For SrPb₃, the forbidden gap is zero.

The forbidden gap in strontium monoselenide (SrSe) amounts to 3.81 eV.

SrFe₄As₁₂ is a metallic conductor, and has no forbidden gap.

Strontium yttrium niobate (Sr₂YNbO₆)'s forbidden gap is approximately 3.9 eV.

Another example is strontium bromoiodide, with a forbidden gap of around 5.7 eV.

The valence and conduction bands of SrNdCuS₃ are separated by 1.94 eV.

With a forbidden gap of around 2.38 eV, Sr₂SnS₅ is a semiconductor.

Eg(Sr₂GeSe₄) = 2.0 eV.

Going from strontium monosulfide to KSrCO₃F, the forbidden gap rises from 4.1 eV to 6.36 eV.